How wide is the band gap in Cs3(Sb0.43Bi0.57)2Br9? It's about 2.11 eV.

What is the band gap of DyOBr? It is about 5.41 eV.

The accepted value for the band gap of lanthanum oxybromide (LaOBr) is 5.35 eV.

The valence and conduction bands of Cs3Bi1.34Sb0.66Br9 are separated by 2.49 eV.

Another example is ditellurium bromide, with a band gap of 0.6 eV.

Sodium bromide (NaBr) exhibits a band gap of around 7.5 eV.